Cs2Hg6S7 has a bandgap of 1.63 eV. For HgCl2, $E_g$ = 4.4 eV. Hg3Mg5 is a metal ($E_g$ = 0 eV). BaHgSe2 possesses a bandgap of approximately 1.56 eV. HgMg3 is a metal, with no bandgap. Cd0.277Hg0.723Te is characterized by a bandgap of around 0.2 eV. What is the bandgap of Rb2Hg3Sn2S8? It is approximately 2.4 eV. For HgEuSnS4, $E_g$ = 2.14 eV. Cd0.245Hg0.755Te's bandgap is 0.14 eV. What is the bandgap of Hg3Zr? It has none, as it is a metal.